ScV0.6P0.4O4
Energy gap: 3.2 eV

PrVO4
Energy gap: 3.06 eV

V3AsN
Energy gap: 0 eV

Bi0.5Y0.5VO4
Energy gap: 2.7 eV

LaVO4
Energy gap: 3.5 eV

ScV0.4P0.6O4
Energy gap: 3.61 eV